Band gap
- Rb2Ag2GeSe4: 1.83 eV
- Ca6SiGeO2: 0.84 eV
- UCu2Ge2: 0 eV
- Cu2GeS1.2Se1.8: 1.26 eV
- Cu2GeS1.8Se1.2: 1.43 eV
- LiGe2N3: 4.16 eV